Laboratory data

La5AgPb3 (P63/mcm, from the low-temperature heat capacity, on a single crystal) by measurement -> Debye temperature 142 K
W (Im-3m, elastic) by measurement -> Debye temperature 384.3 K